Measured properties

## CaFe(SiO3)2 (C2/c, 293 K)
Experimental results
elastic constant C25: 13 GPa